UAu2Si2 (I4/mmm): change of the spontaneous magnetic moment per formula unit with hydrostatic pressure (up to 1 GPa) by measurement -> value -0.019 muB/GPa